Some typical values of the band gap are 2.85 eV for Bi2O2(BO2(OH)), 1.8 eV for Hg2Ta2O7, 2.08 eV for Ca3Fe2Cl2O5, 3.6 eV for SrIn2O4, 3.6 eV for KTa0.5Nb0.5O3, 3.2 eV for BiOIO3, 3.65 eV for Pb4(BO3)2SO4, 2.17 eV for Li2MnO3, 2.3 eV for PbFe12O19 and 4.65 eV for Li3TaO4.